Some typical values of the bandgap are 4.03 eV for Cs2SnCl4.86Br1.14, 2.16 eV for cesium hexachloroplatinate(IV) (Cs2PtCl6), 3.9 eV for cesium chlorostannate, 3.28 eV for cesium nonachlorodibismuthate, 1.6 eV for tricesium antimonide (Cs3Sb) and 3.3 eV for caesium telluride.